Reported measurements

formula & method & value [1] \\
\hline
NaCl (Fm-3m): Refractive index at 600 nm of CsCl-type (B2) NaCl at 24.8 GPa and room temperature, higher than the 1.662 of rocksalt NaCl coexisting at the same pressure & experiment & 1.715 \\
Ni (Fm-3m, (001) face): Critical exponent beta1 with which the surface magnetization of clean Ni(001) falls to zero on warming to the Curie point, M proportional to (1 - T/Tc)^beta1, for 1 - T/Tc from about 0.002 to 0.1 (uncertainty 0.02) & experiment & 0.8 \\
C0.985B0.015 (Fd-3m, doped, cubic diamond): B0' from Vinet equation of state & experiment & 2.6 \\
Mg (P63/mmc, powder, 300 K): Pressure derivative B0' of the bulk modulus in a third-order Birch-Murnaghan fit to the room-temperature volume of hcp Mg against pressure (B0 = 36.8 GPa, V0 = 13.88 cm3/mol; own data to 18.6 GPa fitted together with earlier data) & experiment & 4.3 \\
Bi3TeI (R3m, powder, trigonal layered, 300 K): B0' of low-pressure phase, Rose-Vinet EOS with V0 fixed & experiment & 5 \\
C22H14 (P-1, powder): Pressure derivative B0' = dB/dP of the bulk modulus of pentacene, from a Murnaghan fit to the unit-cell volume measured from 0 to 9 GPa hydrostatic pressure (positive means stiffening on compression; uncertainty 0.5; B0 = 9.6 GPa) & experiment & 6.4 \\
BaTiO3 (Amm2, 404 K): Low-frequency relative permittivity along [001] of the cubic Pm-3m phase right at the cubic-tetragonal transition (about 131 °C), where it peaks; the permittivity itself, not a change & experiment & 11400 \\
GaAs (P63mc, nanostructure): Mode Grüneisen parameter (B0/ω)(dω/dP) of the LO phonon (near 291 cm-1) of wurtzite GaAs at ambient pressure and room temperature, with 488 nm excitation and the zinc-blende B0 = 74.66 GPa; positive means the mode stiffens under hydrostatic pressure; +/-0.05 & experiment & 1.03 \\
AlF3 (R-3c, powder, 295 K): Fluorine fractional coordinate x, site 18e (x, 0, 1/4), when compressed to 49.3 GPa (0.4275 at zero pressure; a smaller x means more rotation of the AlF6 octahedra) & experiment & 0.352 \\
Mg (P63/mmc, powder, hcp, 300 K): B0' from third-order Birch-Murnaghan fit & experiment & 4.3 \\
B2Mo (R-3m, powder, 295 K): Pressure derivative of the bulk modulus, K0' = dK/dP, of rhombohedral MoB2 (positive: stiffens under compression), from cell volumes up to 24.1 GPa at room temperature (fitted with K0 = 314 GPa) & experiment & 6.4 \\
Ni3V2O8 (Cmce, powder, orthorhombic kagome staircase, 300 K): K0' from third-order Birch-Murnaghan fit & experiment & 4.4 \\
Cu (Fm-3m, 295 K): Ratio R(p)/R(1 atm) of copper's electrical resistance at a pressure of 30,000 kg/cm2 (2.94 GPa) to that at one atmosphere, at room temperature; below 1 means that it falls under pressure. A resistance ratio, not corrected for the change of dimensions & experiment & 0.949 \\
BaTiO3 (P63/mmc, 6-layer polytype, powder): Fraction of the Fe atoms that sit on the face-sharing Ti(2) site (2/3 would be random) in 6H BaTiO3 with 10% of Ti replaced by Fe, annealed at 1500 C & experiment & 0.61 \\
Os (P63/mmc, powder): Slope of the axial ratio c/a with reduced volume under pressure, d(c/a)/d(V/V0), from a linear fit to measured ratios for V/V0 between 0.87 and 1; negative means c/a rises as the volume shrinks & experiment & -0.054 \\
Cd(GaS2)2 (I-4, powder): Fractional y coordinate of the sulfur atom at 17 GPa, down from 0.260 at ambient pressure (reaching the ideal 1/4) & experiment & 0.25 \\
CaSe (Fm-3m): Volume of NaCl-type (B1) CaSe compressed to its transition pressure of 38 GPa, as a fraction of its zero-pressure volume (V/V0) & experiment & 0.7 \\
Cs3Sb2Br9 (P-3m1, powder, trigonal layered halide perovskite): B', third-order Birch-Murnaghan fit up to about 8 GPa & experiment & 6.3 \\
CsCuCl3 (P6522, powder, distorted hexagonal perovskite, 300 K): B', third-order Birch-Murnaghan fit, 0.10-2.38 GPa & experiment & 4.39 \\
Cr2CoO4 (Fd-3m, powder, 1373 K): Mixing interaction coefficient A in log10(activity coefficient of CoCr2O4) = A x^2 for Co1-xMnxCr2O4 with Mn fraction x from 0 to 0.67, at 1100 °C (positive: positive deviation from Raoult's law, mixing less favourable than ideal) & experiment & 0.127 \\
Fe71Si29 (Pm-3m, B2 ordered, 300 K): pressure derivative of K0T & experiment & 5.66 \\
TeO2 (P43212): Photoelastic constant p12 of paratellurite: change of the inverse optical (electronic) permittivity along a, Δ(1/n_o²), per unit tensile strain along the perpendicular in-plane axis b, other strains zero. Positive means the permittivity falls under tension. Biaxial (001) strain acts on the in-plane component through p11 + p12, plus p13 times any strain along c & experiment & 0.187 \\
CaO (Fm-3m, polycrystal): refractive index near 600 nm of the rock-salt phase compressed to 62 GPa (to 1%), against 1.837 at 1 atm & experiment & 1.893 \\
SnO2 (P42/mnm): Mode Grüneisen parameter (B/ω)(dω/dP) of the Eg Raman mode near 475 cm-1 under hydrostatic pressure (positive: frequency rises under compression) & experiment & 1.52 \\